Eg(TeO2) = 3.8 eV. Cu2Te and Ce2Te3 have band gaps of 1.04 and 1.2 eV, respectively. TaTe2 is a metallic conductor, and has no band gap. Cd0.2945Hg0.7055Te is a narrow-gap material. Its band gap is about 0.22 eV. Tl2Te3 is a semiconductor. Its band gap is approximately 0.7 eV.